Some typical values of the bandgap are 3.12 eV for Sr0.97La0.03TiO3, 3.73 eV for AlSnBO4, 2.8 eV for ZnCd3O4 and 1.7 eV for PbO2.